Cu2CdGeS1.6Se2.4 is a semiconductor. Its forbidden gap is 1.61 eV. Another example is cadmium antimonide (CdSb), with a forbidden gap of 0.45 eV.